Measured properties

H7N2ClO2 (P21/c, 120 K) | experimental | unit cell 8.60 Å³ per atom